What is the gap of In2Au? It has none, as it is a metal.

AuIn5Te8 and In1.2Ga0.8HgSe4 have gaps of 0.77 and 1.79 eV, respectively.

The gap in InAs0.76P0.24 amounts to 0.61 eV.

InPt3 is a metal (Eg = 0 eV).

In4Se3 exhibits a gap of around 0.65 eV.

What is the gap of AgInO2? It is around 1.92 eV.

Take the gap of Cd(InTe2)2 to be about 1.15 eV.

LiInTe2 (Eg = 1.5 eV) is a semiconductor.

The gap of Eu3InP3 is around 0.5 eV.